The band gap of BaCuTeF (2.3 eV) is narrower than that of PrSF (2.6 eV).

For BaFMgBi, $E_g$ = 0.9 eV.

What is the band gap of KSrCO3F? It is 6.36 eV.

What is the band gap of LiCaAlF6? It is around 12.65 eV.

LiBaF3 has a band gap of 9.8 eV.

Ag2F has a band gap of 0 eV. It is a metal.

LaSeF (P4/nmm) is a semiconductor. Its band gap is 2.2 eV.

KCaF3's band gap is 10.86 eV.

For NaSb3F10, the band gap is 5.0 eV.